CeIr₅
Band gap: 0 eV

Sr₂CeIrO₆
Band gap: 0.3 eV

IrSb₂
Band gap: 0.98 eV

Ir₃La₇
Band gap: 0 eV

LaIr₅
Band gap: 0 eV

Ca₃Ir₄Sn₁₃
Band gap: 0 eV

B₂Ir₃Th
Band gap: 0 eV

La₃Ir₃O₁₁
Band gap: 0.06 eV

TaIrSn
Band gap: 2.4 eV

Na₂IrO₃
Band gap: 0.42 eV